The band gap of LiGaGe2Se6 is approximately 2.64 eV. With a band gap of around 2.34 eV, Eu2MnGe2S6O is a semiconductor.